For Li2Pt3B, the band gap is zero. GdRh3B has no band gap: it is a metal.